Table 9. Band gap of some solids
Material	E_g (eV)
Cd2NF	2.48
CsIO2F2	4.5
Ag2ZrF2(SeO3)2	3.12
Sr2SnS3F2	3.06
CH6BF4N3	6.42
Sn3PO4F3	4.31
lithium fluoride	13.7
Sr2F2Bi0.667S2	1.85
BiB2O4F	4.43
thorium nitride fluoride	3.0